The conduction band of BiBr lies around 0.22 eV above its valence band.

For PbBi2O6, the band gap is approximately 1.92 eV.